| Material | E_g (eV) |
|---|---|
| ScCuCa0.03O2 | 3.9 |
| Cu₂CeSe₃ | 0.22 |